composition & method & unit cell \\
\hline
PbS (Fm-3m, powder) & experiment & a = 5.946 Å \\
YbRhIn4 (Pmma) & experiment & c = 7.431 Å \\
RbBiF6 (R-3, powder) & experiment & a = 7.71 Å, c = 7.89 Å \\
ReB2 (P63/mmc, powder) & experiment & a = 2.9 Å, c = 7.476 Å \\